Take the band gap of LuFeO3 to be around 2.06 eV.

The valence and conduction bands of Lu2SO2 are separated by approximately 4.48 eV.

It takes approximately 1.7 eV to lift an electron across the band gap of Lu2EuSe4.

LuGa5Co is metallic, so its band gap is 0 eV.